Table 5. Band gap of some solids
Material	Eg (eV)
InGaS3	2.73
Ho3GaS6	3.03
manganese gallium selenide	2.5
In0.7Ga0.3As	0.58
Ga4SnS7	3.1
silver selenogallate (AgGaSe2)	1.8